Forbidden gap
- FePSe₃: 1.3 eV
- cobalt diselenide (CoSe₂): 0 eV
- Ga0.8In1.2Se3: 2.19 eV
- Sr₂SnSe₃F₂: 2.24 eV